For Mn₂CoGa, the gap is zero.

Co₂O₃ has a gap of 1.8 eV.